Table 3. Gap of some solids
Material	Eg (eV)
Th₃As₄	0.43
Rb₂Cr₃As₃	0
Nb₃As	0
MgSiAs₂	1.83